Laboratory data

compound & method & Vickers hardness [GPa] \\
\hline
Hf0.159Mo0.841 (Im-3m, load 9.81 N, 300 K) & experiment & 5.65 \\
Cr (Im-3m) & experiment & 0.987 \\
VCrNbTaWB5 (Cmcm, 99.5% dense, load 9.8 N) & experiment & 25.5 \\
VN (Fm-3m) & experiment & 15.2 \\
PrMn2Si2 (I4/mmm, (001) face, load 0.49 N) & experiment & 6.5 \\
Nb (Im-3m, polycrystal, load 98 N) & experiment & 0.6 \\
AuSb2 (Pa-3) & experiment & 2.9 \\
Fe0.85Ni0.15As (Pnma, load 0.98 N) & experiment & 8.98 \\